Values from experiment

Li0.38Mg0.62 (Im-3m, load 0.098 N) by measurement -> Vickers hardness 0.39 GPa
Cr3Si (Pm-3n, load 4.9 N) by measurement -> Vickers hardness 12 GPa